Measured properties

| compound | value [eV], experimental |
|---|---|
| InAs (F-43m, surface, (001) face, zinc blende, 300 K): work function change: As-rich (2x4)/c(2x8) surface minus In-rich (4x2)/c(8x2) surface | 0.4 |
| GaAs (F-43m): Position of the resonant, DX-like level of the Te donor in heavily Te-doped GaAs, measured upward from the conduction band minimum (positive means above the minimum); approximate | 0.45 |
| CsBr (Pm-3m): Photon energy of the optical absorption band below the band gap that is assigned to the negatively charged Br interstitial ion (I centre), at liquid-helium temperature | 5.26 |
| Na3Co2SbO6 (C2/m, powder): Optical band gap with the Co spins disordered (paramagnetic state at room temperature, far above the Néel temperature of about 8 K); this is the gap itself, not a shift on ordering | 2.5 |
| MgSiO3 (Pnma): Activation energy (positive barrier, ±0.2 eV) of extrinsic oxygen-ion conduction by oxygen vacancies in Na-doped MgSiO3 perovskite, at 24 GPa and about 1300-1800 K; a barrier to vacancy motion, not a vacancy formation energy | 1.4 |
| CsPb2Cl5 (I4/mcm): Band gap (absorption edge) at atmospheric pressure, the starting point of a hydrostatic compression run in which it falls to 4.227 eV at 3.78 GPa | 4.269 |
| Zr (P63/mmc, polycrystal): Work function of the atomically clean surface of coarse-grained polycrystalline Zr, an average over its exposed faces and not that of any one face (absolute value, ±0.02 eV) | 3.95 |
| CoPt (P4/mmm): Activation energy of vacancy-mediated change in chemical long-range order in equiatomic CoPt; read as the sum of the vacancy formation and migration energies (not the formation energy alone), with Co and Pt vacancies not told apart | 2.52 |
| Ga2O3 (C2/m, film, 305 K): Depth of the nitrogen acceptor (0/-) level below the conduction band minimum in beta-Ga2O3 (positive = below the band edge; equilibrium level, lattice relaxation removed), for dilute N of 2e16 and 5e16 cm-3. The authors assign it to N on oxygen site III by comparison with DFT | 2.9 |
| Sb2Se3 (Pnma, film): Depth below the conduction band minimum of electron trap E1 in Sb2Se3, assigned to the Se vacancy on the site the authors call Se2 (assignment by comparison with earlier DFT; site coordination not stated) | 0.24 |
| ZnSe (F-43m): Depth below the conduction band edge (positive means below) of the second donor level (+/2+) of an isolated Zn interstitial in ZnSe on the tetrahedral site surrounded by four Zn atoms; approximate, estimated from measured hyperfine interactions | 1.6 |
| GaP (F-43m): Bowing parameter c of the direct (Γ) band gap of GaP1-xSbx over the whole range of x, the same at 10 and 300 K; positive means the gap lies c·x(1-x) below the straight line from GaP to GaSb | 3.11 |